LaBiFe2O6 is a semiconductor whose band gap is about 2.17 eV.

Fe2P is a metal, with no band gap.

FeOCl (E_g = 1.9 eV) is a semiconductor.

CaFeSeO (Pnma) possesses a band gap of 1.83 eV.

LaFeSiH is a metallic conductor, and has no band gap.

LuFe2O4 is characterized by a band gap of 0.5 eV.